What is the band gap of Cu2ZnSn0.3Ge0.7S4? It is 1.98 eV. Cu0.9Ni0.1 is metallic, so its band gap is 0 eV. CuIn5Se8's band gap is 1.32 eV. The accepted value for the band gap of CsCuPSe3 is around 2.44 eV. For LiIn2CuSe4, Eg = 1.5 eV. How wide is the band gap in CuTe2Br? It's 1.2 eV.